## MnAlCo2 (Fm-3m, film, 30 nm): Saturation magnetostriction coefficient of a (100)-oriented Co2MnAl film, with the field rotated in the film plane. It is the converse of strain-induced magnetic anisotropy, not a direct biaxial-strain slope: positive means the film lengthens along the magnetisation, so tensile strain favours magnetisation along the stretched direction
Experimental results
value: 1.43 1e-5 (dimensionless)